The valence and conduction bands of ZnSc2Se4 are separated by about 1.35 eV. Ba3Sc2Cu2Se2O5 is a wide-gap material whose forbidden gap is approximately 3.09 eV. ScPt2 is metallic, so its forbidden gap is 0 eV. It takes around 2.41 eV to lift an electron across the forbidden gap of Ba3ScInO5Cu2S2.